CaB6 has a bandgap of 1.0 eV.

What is the bandgap of BS? It is 3.1 eV.

Sr3B6Rh8 is a metallic conductor, and has no bandgap.

SiB3 is a semiconductor. Its bandgap is about 2.0 eV.

For Mn5SiB2, the bandgap is zero.

Take the bandgap of Zn4B6O13 to be 5.8 eV.

The valence and conduction bands of BAs are separated by 1.82 eV.

MnB is metallic, so its bandgap is 0 eV.

What is the bandgap of B4LuRu4? It has none, as it is a metal.

LaPt2B2C is a metal, with no bandgap.